Band gap
- C₄H₈N₂O₃: 4.95 eV
- Ba₃SiO: 0.62 eV